The conduction band of CsLiMoO₄ lies 4.2 eV above its valence band.

CsCdDySe₃ possesses a band gap of 2.57 eV.

CsGaSe₃ is a semiconductor with a band gap of approximately 2.17 eV.

Cs₂CdGe₃S₈ is a wide-gap material. Its band gap is 3.38 eV.

CsCdBr₃ is a wide-gap material. Its band gap is 4.1 eV.

CsGeI₃ is known to have a band gap of approximately 1.6 eV.